ZrB12 is a metal ($E_g$ = 0 eV). The band gap of Ru7B3 is 0 eV, as it is metallic. The band gap of Ba2Pt9B6 is 0 eV, as it is metallic. Mn5SiB2 is metallic, so its band gap is 0 eV. YbB6 exhibits a band gap of 0.3 eV. Mo2NiB2 is metallic, so its band gap is 0 eV. HoB6 is a metal ($E_g$ = 0 eV). MnB is a metallic conductor, and has no band gap. La3Ru8B6 has no band gap: it is a metal. For Co3B, the band gap is zero.